The valence and conduction bands of Ce4Si3S12 are separated by around 2.38 eV. CdGa2S2Se2 possesses a band gap of about 2.67 eV. The band gap of Gd2Ti2S2O5 (1.88 eV) is narrower than that of Na6Si3S8O (3.57 eV). PdS2 is a semiconductor whose band gap is around 0.7 eV. CaMo6S8 is a metal, with no band gap. KSrPS4 is a wide-gap material with a band gap of 3.92 eV. For NaMo6S8, the band gap is zero. BaMnSnS4's band gap is 1.9 eV. What is the band gap of MnPS3? It is 3.0 eV.